compound	value (measured) [mol% ZnGeAs2]
ZnGeAs2 (I-42d): Composition, in mol% ZnGeAs2, at which ZnGeAs2 alloyed with InAs (In replacing Zn and Ge in equal amounts, not Ge alone) changes structure: solid solutions richer in ZnGeAs2 than this keep the chalcopyrite structure, and those with more InAs are cubic	80